Table 6. Gap of some solids
Material	$E_g$ (eV)
GePb₄Se₅	0.35
UCoGe	0
zinc germanium nitride	3.3
La₃Pd₄Ge₄	0
Ag₄Ge	0
CeCoGe₃	0
Ge₈Sb₂Te₁₁	0.58
Ag₈GeS₆	1.39
iron thiogermanate	1.36
GePt	0